Experimental results

compound	unit cell (experimental)
YIr2Si2 (I4/mmm, powder, ThCr2Si2-type (low-temperature polymorph), 300 K)	a = 4.048 Å
LaAuGe (P63mc, film, 120 nm)	a = 4.46 Å, c = 8.153 Å
BiCa2VO6 (Cmc21)	a = 8.892 Å, b = 11.961 Å, c = 5.546 Å
Bi2IBrO2 (P4/nmm)	a = 3.961 Å, c = 8.825 Å
FeTi2S4 (C2/m, powder, monoclinic Cr3S4 type, I2/m setting)	a = 5.949 Å, b = 3.418 Å, c = 11.509 Å
HfNiGe (Pnma, polycrystal)	b = 3.81 Å
Na5SnAs3 (P21/c)	24.83 Å³ per atom
Mn0.85Fe0.15NiGe (P63/mmc, 300 K)	a = 4.076 Å, c = 5.337 Å
Na6Mo10O33 (P-1)	13.54 Å³ per atom
Cs2UBr4O2 (P21/c, 100 K)	33.03 Å³ per atom
In0.976Pd2.236Cu0.788 (I4/mmm)	a = 4.112 Å, c = 7.183 Å
LaAgSiS4 (Ama2, 279 K)	a = 9.912 Å
PPd6 (P21/c)	14.72 Å³ per atom
LaB4Ru4 (P42/n)	a = 7.541 Å, c = 4.012 Å, 12.68 Å³ per atom
SrMnSn (P4/nmm)	a = 4.65 Å, c = 7.74 Å
C14H8O6U (C2/m, 293 K)	11.61 Å³ per atom